Table 7. Band gap of some solids
Material	$E_g$ (eV)
AgIn5Te8 (alloy)	0.99
Ce2PdIn8	0
LiBa2InS4	3.05
Li3InP2	1.99
In2O3	2.8
Ba3In2Cu2Se2O5	1.32
In4S5	0.9
In4SnSe4	1.6
Ba2InO3F	4.28
In0.14Ga0.86Sb	0.55